| Crystal | $E_g$ (eV) |
|---|---|
| Li₂In₂GeS₆ | 3.45 |
| LiEuAsS₃ | 2.0 |
| Li | 0 |
| Li₂TeS₃ | 1.95 |
| Li₄WO₅ | 4.0 |
| LiNbO₃ | 4.0 |
| Li0.016Ni0.984O | 3.85 |
| Li0.02Mg0.99Zr0.99N2 | 2.0 |
| Li₃SrMnN₃ | 1.11 |
| Li₃CuO₃ | 0.88 |